Zr5Pt3 is metallic, so its bandgap is 0 eV.

For Pt0.5Ni0.5, the bandgap is zero.

With a bandgap of about 0.1 eV, platinum diantimonide (PtSb2) is a narrow-gap material.

What is the bandgap of BaPtP? It has none, as it is a metal.

$E_g$(platinum(II) sulfide (PtS)) = 0.64 eV.

The bandgap of Pt3Th7 is 0 eV, as it is metallic.

Lanthanum platinum borocarbide is metallic, so its bandgap is 0 eV.

NpPt3 is metallic, so its bandgap is 0 eV.

Cesium hexachloroplatinate(IV) (Cs2PtCl6) ($E_g$ = 2.16 eV) is a semiconductor.

The bandgap of Pt2Y3 is 0 eV, as it is metallic.